Some typical values of the band gap are 0 eV for Mn3Sn, 1.6 eV for Tl2Mn2O7, 3.39 eV for SrMnGe2O6, 0.26 eV for MnO2 (β), 0 eV for dimanganese boride (Mn2B) and 1.28 eV for YMO (YMnO3).